The band gap is 0.9 eV for zinc monoarsenide, 0 eV for chromium arsenide, 1.0 eV for Cu3AsS3 and 0.7 eV for In3As1.989P1.011.